Q: What ordered moment has been measured for CrCuO2 (R-3m, for Cr, 5 K)?
A: 2.8 μB.

Q: What ordered moment has been measured for LiVGe2O6 (P21/c, powder, monoclinic pyroxene, antiferromagnetic, for V)?
A: 1.14 μB.

Task: give the experimental result for Lu2MnCoO6 (P21/c, powder, monoclinic double perovskite, for Co, 4 K).
Answer: ordered moment 2.56 μB

Task: give the experimental result for Pr(MnGe)2 (I4/mmm, for Mn, 2 K).
Answer: ordered moment 2.8 μB

Q: What ordered moment has been measured for UNiAs2 (P4/nmm, for U, 7.5 K)?
A: 1.85 μB.

Task: give the experimental result for YFe11Mo (I4/mmm, for Fe, 6 K).
Answer: ordered moment 2 μB

Task: give the experimental result for CaCoSO (P63mc, powder, for Co, 8 K).
Answer: ordered moment 2.72 μB

Q: What ordered moment has been measured for TbFe3(BO3)4 (P3121, roughly, at 2 K, by neutron diffraction, on a powder, for Fe)?
A: 4.4 μB.

Q: What ordered moment has been measured for CaPrCrO4 (Cmce, for Cr, 1.5 K)?
A: 2.38 μB.

Q: What ordered moment has been measured for NpBi (Fm-3m, for Np)?
A: 2.48 μB.

Q: What ordered moment has been measured for UPt3 (P63/mmc, at the superconducting transition, by neutron diffraction, on a single crystal, for U)?
A: 0.018 μB.

Task: give the experimental result for U3As4 (I-43d, for U).
Answer: ordered moment 1.82 μB